Table 8. Bandgap of some solids
Material	E_g (eV)
BaPrCuS₃	2.1
CuBr	2.99
Cu0.65Ga0.615Ge0.375S2	2.36
In2Cu0.9AgTe4	0.89
CuGa0.95In0.05S2	2.41
Cu₅Zn₈	0
Cu₂CdSnS₄	1.38
Cu₂Tl₂SnS₄	1.4
CuCo₂O₄	1.38
CsCuBr₃	1.8